The accepted value for the band gap of Li2ZrTeO6 is approximately 4.06 eV. Cr2Ge2Te6 has a 0.6 eV band gap. Lithium indium ditelluride is a semiconductor whose band gap is 1.5 eV. Take the band gap of AuIn5Te8 to be 0.77 eV. Another example is Bi2Te2.1Se0.9, with a band gap of 0.33 eV. Consider cadmium(II) telluride (CdTe), which has a band gap of 1.48 eV. CuTeCl has a band gap of about 1.4 eV. For rhodium ditelluride (RhTe2), the band gap is zero. TeI (α) has a 1.32 eV band gap. The band gap in tellurium (Te) amounts to approximately 0.33 eV.